The gap is 0 eV for nickel monoboride (NiB) and 0 eV for nickel.